Experimental results

Experiments find that Fe0.5Ni0.5 (Fm-3m) has a unit cell of a = 3.578 Å.
Experiments find that Li4C60 (C2/m, powder, monoclinic 2D polymer, I2/m setting, 3.5 K) has a unit cell of a = 9.329 Å.
Experiments find that GeTe (R3m, powder) has a unit cell of a = 4.16 Å, c = 10.677 Å.
Experiment gives FeClO (Pmmn) a unit cell of a = 3.3 Å, b = 3.75 Å, c = 7.95 Å, 16.40 Å³ per atom.
Experiment gives CrPb2O5 (C2/m) a unit cell of 16.09 Å³ per atom.
Experiment gives Rb2AgNbS4 (Fddd) a unit cell of b = 13.57 Å.
Experiments find that Al1.8Ga0.2O3 (R-3c) has a unit cell of a = 4.783 Å, c = 13.041 Å.
Experiment gives CoC3N4H6Cl2 (P-1, 295 K) a unit cell of 11.77 Å³ per atom.
Experiment gives Ba2NiP2O8 (P21/c) a unit cell of 14.42 Å³ per atom.
Experiments find that Cd4P2I3 (Pbca) has a unit cell of a = 12.654 Å, b = 12.89 Å, c = 12.725 Å, 28.83 Å³ per atom.
Experiment gives UBe13 (Fm-3c) a unit cell of a = 10.256 Å, 9.63 Å³ per atom.
Experiments find that Ba0.4Eu0.6TiO3 (Pm-3m, 94% dense, 295 K) has a unit cell of a = 3.94 Å.
Experiment gives Li4H4Rh (I4/m) a unit cell of a = 6.338 Å, c = 4.113 Å, 9.18 Å³ per atom.
Experiments find that GdInCu2Ni2 (F-43m, 295 K) has a unit cell of a = 7.187 Å.
Experiment gives NiSn (P63/mmc) a unit cell of a = 4.048 Å, c = 5.123 Å, 18.18 Å³ per atom.
Experiment gives Ba2FeSi2O7 (P-421m, powder, 300 K) a unit cell of a = 8.326 Å, c = 5.34 Å.
Experiment gives Sb2MoS (C2/m) a unit cell of 23.48 Å³ per atom.
Experiments find that NdCuO2 (R-3m) has a unit cell of a = 3.71 Å, c = 17.1 Å, 16.99 Å³ per atom.
Experiment gives PtSn4 (Ccce, orthorhombic PtSn4, Ccce setting) a unit cell of a = 6.418 Å, b = 11.366 Å, c = 6.384 Å.
Experiment gives GeN3F7 (P4/mbm, 303 K) a unit cell of a = 8.217 Å, c = 5.939 Å, 18.23 Å³ per atom.
Experiments find that Y2CdS4 (Fd-3m) has a unit cell of a = 11.216 Å.
Experiment gives VPO5 (P4/n) a unit cell of a = 6.014 Å, c = 4.434 Å.
Experiments find that Ba2CdSe3 (Pnma) has a unit cell of a = 9.225 Å, b = 4.482 Å, c = 17.871 Å, 30.79 Å³ per atom.
Experiment gives Ti9O17 (P-1) a unit cell of 10.53 Å³ per atom.